Consider YVO₄, which has a band gap of 3.7 eV. Eg(LiVO₃) = 3.1 eV. What is the band gap of KV₃Sb₅? It has none, as it is a metal. KV₃O₈ has a band gap of about 1.91 eV. VS₄ (Eg = 1.0 eV) is a semiconductor. What is the band gap of UCu₂Sn? It has none, as it is a metal. What is the band gap of UPt₄Ge₁₂? It has none, as it is a metal. Hg₃Te₂UCl₆ has a band gap of 2.6 eV. The band gap of UPdSn is 0 eV, as it is metallic. URh₂Ge₂ has a band gap of 0 eV. It is a metal.